lithium metaborate (LiBO2)
Band gap: 7.56 eV

Li2ZnSiS4
Band gap: 3.9 eV

lithium nickel phosphate
Band gap: 5.1 eV

LiSn
Band gap: 0 eV

Li5GaSe4
Band gap: 3.2 eV

lithium cesium molybdate (CsLiMoO4)
Band gap: 4.2 eV